Task: give the experimental result for CrB (Cmcm, along c, 295 K).
Answer: resistivity 32 μΩ cm

Q: What resistivity has been measured for Ru (P63/mmc, polycrystal, 273 K)?
A: 7.1 μΩ cm.